The energy gap is 1.53 eV for SnS0.8Se1.2, 1.7 eV for Re6S8Br2, 1.7 eV for Eu3S4, 3.2 eV for CoC2(SN)2, 1.0 eV for YbS, 0.7 eV for PdS2, 2.38 eV for MgEr2S4, 2.3 eV for Cu2Ga2.4ZnS5.6, 3.87 eV for Na2SrSiS4 and 1.6 eV for Ag5SbS4.